ZrNi2Al is metallic, so its bandgap is 0 eV. The bandgap of U6Ni is 0 eV, as it is metallic. It takes 3.5 eV to lift an electron across the bandgap of NiBr2. NiGa2S4 is a semiconductor with a bandgap of about 1.5 eV.